U2Pt2In is a metal, with no band gap. URu2Al10 is metallic, so its band gap is 0 eV. The band gap of UPdSn is 0 eV, as it is metallic. The band gap of URu4B4 is 0 eV, as it is metallic. UPd2Sn is metallic, so its band gap is 0 eV. What is the band gap of UCu2Si2? It has none, as it is a metal. UIr2Si2 is a metal, with no band gap. UPd2Si2 is a metallic conductor, and has no band gap. UBi2 is a metal ($E_g$ = 0 eV). TmSbPd has a band gap of around 0.09 eV.